Reported measurements

compound, source, value [fraction of Ti sites]
"Ti3SiC2 (P63/mmc, polycrystal): Largest fraction x of Ti replaced by Zr in (Ti1-xZrx)3SiC2 after reactive sintering for 1 h at 1750 °C and 50 MPa (a practical solubility limit, not shown to be the equilibrium one; more Zr only gives more second phases)", experimental, 0.17